Table 9. Bandgap of some solids
Material	Eg (eV)
FeGa2.724Al0.276	0.42
NbNi2Al	0